UGa3 is a metal (Eg = 0 eV).

For UIrGe, the band gap is zero.